Laboratory data

WP2 (Cmc21) by measurement -> highest zone-centre phonon 550 cm⁻¹
Mg4Ta2O9 (P-3c1, powder, 84 K) by measurement -> highest zone-centre phonon 823 cm⁻¹
Ba2NaIO6 (Fm-3m, powder) by measurement -> highest zone-centre phonon 713 cm⁻¹
GaAs0.93Bi0.07 (F-43m, zinc blende) by measurement -> highest zone-centre phonon 269 cm⁻¹
InP (F-43m, at room temperature, by Raman scattering, on a single crystal) by measurement -> highest zone-centre phonon 304 cm⁻¹
BiVO4 (C2/c, powder, monoclinic) by measurement -> highest zone-centre phonon 825 cm⁻¹
Sb (R-3m, 7 K) by measurement -> highest zone-centre phonon 156 cm⁻¹
Cr2CdSe4 (Fd-3m) by measurement -> highest zone-centre phonon 288 cm⁻¹
CoPS3 (C2/m, at room temperature, by Raman spectroscopy, on a single crystal) by measurement -> highest zone-centre phonon 584 cm⁻¹
FeOOH (Pnma, alpha, orthorhombic goethite, 300 K) by measurement -> highest zone-centre phonon 3080 cm⁻¹
Zn3As2 (P42/nmc, film) by measurement -> highest zone-centre phonon 252 cm⁻¹
Sr2CoWO6 (I4/m, powder, 295 K) by measurement -> highest zone-centre phonon 850 cm⁻¹
KAlH4 (Pnma) by measurement -> highest zone-centre phonon 1780 cm⁻¹
Zn0.48Mn0.52Se (F-43m, 80 K) by measurement -> highest zone-centre phonon 220 cm⁻¹
Te (P3121, hexagonal (trigonal) tellurium) by measurement -> highest zone-centre phonon 141 cm⁻¹
Ga (Cmce) by measurement -> highest zone-centre phonon 246 cm⁻¹
Ba2CaMoO6 (Fm-3m, powder) by measurement -> highest zone-centre phonon 802 cm⁻¹
BaCa(CO3)2 (P21/m, 295 K) by measurement -> highest zone-centre phonon 1510 cm⁻¹
KNaNbOF5 (P4/nmm) by measurement -> highest zone-centre phonon 975 cm⁻¹
Na2La2Ti3O10 (I4/mmm, powder) by measurement -> highest zone-centre phonon 902 cm⁻¹
Cs3Sb2Cl9 (Pnma, orthorhombic beta phase, 300 K) by measurement -> highest zone-centre phonon 315 cm⁻¹
Ga4Se3S (P-6m2, 300 K) by measurement -> highest zone-centre phonon 325 cm⁻¹
Ge (P63/mmc, nanostructure) by measurement -> highest zone-centre phonon 299 cm⁻¹
SiC (F-43m, 3-layer polytype) by measurement -> highest zone-centre phonon 795 cm⁻¹
SrC6 (P63/mmc, polycrystal) by measurement -> highest zone-centre phonon 1500 cm⁻¹
LuN (Fm-3m, film) by measurement -> highest zone-centre phonon 273 cm⁻¹
NdFeAsO (P4/nmm, powder) by measurement -> highest zone-centre phonon 485 cm⁻¹
Rb2PdC2 (P-3m1, powder) by measurement -> highest zone-centre phonon 1840 cm⁻¹
CdGa2S4 (I-4) by measurement -> highest zone-centre phonon 367 cm⁻¹
CuFe2O4 (I41/amd, powder) by measurement -> highest zone-centre phonon 696 cm⁻¹
CoTiO3 (R-3, powder, CoTiO3 matched to JCPDS 15-866 (called spinel in the paper), 300 K) by measurement -> highest zone-centre phonon 692 cm⁻¹
MnAl2O4 (Fd-3m) by measurement -> highest zone-centre phonon 775 cm⁻¹